Measured properties

compound, source, direction of the moments
"DyB2C2 (P4/mbm, by neutron diffraction)", measured, in the basal plane
"Gd(CuSi)2 (I4/mmm, of the Gd moments, in the domain with k = (1/2, 0, 1/2), for Gd)", measured, along b